| Crystal | $E_g$ (eV) |
|---|---|
| Cd4HgTe5 | 1.05 |
| CuTe2Br | 1.2 |
| zinc telluride (ZnTe) | 2.26 |
| Pb0.8Sn0.2Te | 0.2 |
| beryllium telluride (BeTe) | 2.8 |
| Cd0.9Zn0.1Te | 1.57 |
| silver(I) telluride | 0.06 |
| zirconium pentatelluride | 0.07 |
| CsCdInTe3 | 1.78 |
| PbSe0.5Te0.5 | 0.3 |